Ga2GeSnSe6 has a band gap of 1.98 eV. For Nb3Ga, the band gap is zero. For GaPO4, the band gap is 7.1 eV. The band gap of UGa5Ni is 0 eV, as it is metallic.